Cd0.89Mn0.11Te is known to have an energy gap of about 1.75 eV. MnHg is a metallic conductor, and has no energy gap.